The valence and conduction bands of Cu2HgSnS4 are separated by around 0.9 eV.

The conduction band of mercury chromium selenide (HgCr2Se4) lies approximately 0.84 eV above its valence band.